Table 8. Energy gap of some solids
Material	$E_g$ (eV)
K2Cd3Te4	2.26
Cd0.45Mg0.55Se	2.82
Cd0.277Hg0.723Te	0.2
CdDy2S4	2.5
CeOs4P12	0.3
cerium(III) sulfide (Ce2S3)	2.0
CeCu3Al2	0
CeMg	0
Ce4Se3O4	1.69
CeAgSb2	0